The band gap is 2.44 eV in Tb4GaSbS9, against 1.0 eV in Li3Sb (hexagonal). BaMn2Sb2 is a narrow-gap material. Its band gap is approximately 0.41 eV. The band gap in FeSb2Te amounts to 0.27 eV. Bi0.6Sb1.4Te3 is a narrow-gap material whose band gap is approximately 0.18 eV. For Ba2InSbSe5, E_g = 1.92 eV. Y2GdSbO7 has a 2.44 eV band gap. Consider Ga0.877In0.123As0.112Sb0.888, which has a band gap of approximately 0.58 eV. How wide is the band gap in Sb2PbO6? It's 3.54 eV. For sodium metathioantimonite, the band gap is 1.73 eV.